Table 4. Band gap of some solids
Material	$E_g$ (eV)
ytterbium orthovanadate	3.79
potassium vanadium trioxide (KVO₃)	3.1
TbV₂BiO₈	2.62
V₃Pd	0